Table 1. Forbidden gap of some solids
Material	$E_g$ (eV)
Ca12Al14O33	7.0
Ba2ZrTiO6	3.3
CuSeO3	3.9
Sr2CaMoO6	2.7
K3Ta3Si2O13	4.1
NdCrO3	3.1